| Crystal | Band-gap energy (eV) |
|---|---|
| cobalt triantimonide | 0.23 |
| Ba2AsSbSe5 | 1.43 |
| Nb3Sb | 0 |
| PbSb2S4 | 1.13 |
| FeNiSb6 | 0.16 |
| Cu3SbSe4 | 0.31 |